| Material | Band gap (eV) |
|---|---|
| MnAs₃H₄S₆N | 2.08 |
| Ti₂S | 0 |
| CuGaS1.5Se0.5 | 2.29 |
| HoMo₆S₈ | 0 |
| Zn₄In₂S₇ | 2.79 |
| K₂SnAs₂S₆ | 1.89 |